Some typical values of the band gap are 0 eV for PrPt₂B₂C, 0 eV for C₂RhU₂, 3.71 eV for H₄Pb₃C₄Br₄O₄ and 0.81 eV for C₂₈H₂₀F₄N₆.